| formula | value [at.% Si], experimental |
|---|---|
| Mo (Im-3m, polycrystal, 1573 K): Solubility limit of Si in bcc Mo at 1300 °C, in equilibrium with Mo3Si (Si content of the bcc phase in an alloy of 20 at.% Si overall) | 1.5 |
| Mo (Im-3m, polycrystal, 1573 K): Solubility limit of Si in bcc Mo at 1300 °C, in equilibrium with Mo3Si (Si content of the bcc phase in an alloy of 15 at.% Si overall) | 1.8 |